For Al6Re, the forbidden gap is zero.

It takes 2.2 eV to lift an electron across the forbidden gap of Al0.66In1.34Se3.

HfNi2Al has a forbidden gap of 0 eV. It is a metal.

The conduction band of CuAlS2 lies 3.5 eV above its valence band.

How wide is the forbidden gap in Gd3Ga3Al2O12? It's about 5.96 eV.

What is the forbidden gap of Nb4AlC3? It has none, as it is a metal.

URu2Al10 is a metal, with no forbidden gap.

The valence and conduction bands of AgAlSe2 are separated by 2.55 eV.

CePdAl3 is metallic, so its forbidden gap is 0 eV.

Al0.25Ga0.25In0.5P ($E_g$ = 2.25 eV) is a semiconductor.